Dy(FeGe)₂ is a metallic conductor, and has no bandgap. What is the bandgap of Mg0.375Mn0.625GeN2? It is approximately 2.7 eV. With a bandgap of about 3.32 eV, Cs₂ZnGe₃S₈ is a wide-gap material. GeAs₂'s bandgap is 1.06 eV.